Laboratory data

In the laboratory, WSe2 (P63/mmc, nanostructure, 3 layers) shows an in-plane stiffness of 465.9 N/m.